Laboratory data

composition, source, unit cell
Al0.65Sc0.35N (P63mc), measured, "a = 3.3 Å, c = 5 Å"
"TiZrHfMoNb (Im-3m, body-centered cubic solid solution)", measured, a = 3.37 Å
"C7H8ClNO3 (P-1, 180 K)", measured, 9.91 Å³ per atom
Ag13OsO6 (Fm-3c), measured, "a = 13.171 Å, 14.28 Å³ per atom"